Some typical values of the gap are 1.9 eV for Sm₄Se₃O₄, 5.3 eV for La₂O₂SO₄, 2.94 eV for Ca₂PbO₄ and 3.1 eV for SbNbO₄.